Cs3Bi2Br4.48Cl4.52 has a 2.78 eV forbidden gap.

CsNdTa2O7 ($E_g$ = 4.4 eV) is a wide-gap material.

Another example is CsPb2Cl5, with a forbidden gap of 4.27 eV.

The forbidden gap of Cs2Sn2Br3I3 (1.56 eV) is narrower than that of CsSnCl1.5Br1.5 (2.26 eV).

CsInSnS4 is a semiconductor. Its forbidden gap is around 2.92 eV.